How wide is the bandgap in potassium fluoride? It's around 10.8 eV. With a bandgap of about 8.3 eV, barium fluorobromide (BaBrF) is an insulator. What is the bandgap of Hg₃TaF₆? It has none, as it is a metal. Argentous fluoride is a semiconductor with a bandgap of approximately 2.8 eV.